Another example is Ba0.999Eu0.001ClI, with a gap of 6.26 eV. It takes 2.63 eV to lift an electron across the gap of BaCrO₄. Li₂BaSnS₄ has a gap of around 3.07 eV. Ba₂YNbO₆ is characterized by a gap of 3.8 eV. With a gap of approximately 1.63 eV, Ba₂GaSe₄ is a semiconductor. Eg(Ba₂Mg(BO₂)₆) = 6.97 eV.